The forbidden gap is 2.63 eV for Hg3Te2Cl2, 3.79 eV for thorium nitride chloride, 4.39 eV for CuAlBrCl3, 4.79 eV for potassium lead chloride, 7.0 eV for lanthanum chloride (LaCl3) and 3.32 eV for Cs2SnI0.43Cl5.57.